Some typical values of the gap are 5.58 eV for BaBrI, 7.4 eV for KBr, 2.66 eV for GdBrH2, 4.39 eV for CuAlBr2Cl2, 0 eV for LaBrC, 0 eV for Y2C2Br2, 3.5 eV for NiBr2, 1.9 eV for Cs2SnGeBr6, 0.22 eV for BiBr and 3.5 eV for ScBr3.